Values from experiment

When HgTe (F-43m) is measured, the melting point is 943 K.
When SbCl5 (P63/mmc) is measured, the melting point is 276 K.
When CIN (R3m) is measured, the melting point is 420 K.
When C19H15NO6S4 (P-1) is measured, the melting point is 506 K.